Measured properties

Task: give the experimental result for MgCr2O4 (Fd-3m, normal spinel).
Answer: bulk modulus 182.5 GPa

Q: What bulk modulus has been measured for SmVO4 (I41/amd, powder)?
A: 129 GPa.

Task: give the experimental result for Sm1.8Bi0.2Ir2O7 (Fd-3m, doped, cubic pyrochlore, 300 K).
Answer: bulk modulus 250.5 GPa

Task: give the experimental result for BaF2 (Pnma, powder).
Answer: bulk modulus 51 GPa

Q: What bulk modulus has been measured for NiO (Fm-3m, powder)?
A: 199 GPa.

Q: What bulk modulus has been measured for Li (Im-3m, polycrystal, 295 K)?
A: 11.1 GPa.

Q: What bulk modulus has been measured for Ho (P63/mmc)?
A: 40.2 GPa.

Q: What bulk modulus has been measured for MnSe2 (Pa-3, powder)?
A: 56.1 GPa.

Q: What bulk modulus has been measured for CuWO4 (P-1, powder, triclinic cuproscheelite)?
A: 139 GPa.

Task: give the experimental result for Li0.95Mg0.05 (Im-3m, 298 K).
Answer: bulk modulus 13.9 GPa

Task: give the experimental result for CaFe(SiO3)2 (C2/c).
Answer: bulk modulus 120.4 GPa

Q: What bulk modulus has been measured for Bi2O3 (P21/c, powder, alpha, monoclinic, 300 K)?
A: 85.4 GPa.

Q: What bulk modulus has been measured for LaVO4 (I41/amd, nanostructure)?
A: 93 GPa.

Task: give the experimental result for Np (Pnma, polycrystal, 298 K).
Answer: bulk modulus 117 GPa

Task: give the experimental result for Gd2Sn2O7 (Fd-3m, powder).
Answer: bulk modulus 192.8 GPa

Q: What bulk modulus has been measured for As2S3 (P21/c, powder, monoclinic alpha (orpiment), 300 K)?
A: 13.3 GPa.